| Crystal | Eg (eV) |
|---|---|
| CaO | 7.0 |
| HoMnO₃ | 1.35 |
| La₄Se₃O₄ | 1.89 |
| Ti0.9375V0.0625O2 | 2.91 |
| NdNiO₃ | 0.2 |
| Sr0.93La0.07TiO3 | 3.15 |